The accepted value for the energy gap of BaBiTe3 is 0.26 eV. Cu2Te has an energy gap of about 1.04 eV. Take the energy gap of BiTeCl to be 0.7 eV. Take the energy gap of Bi2Te3 to be 0.15 eV.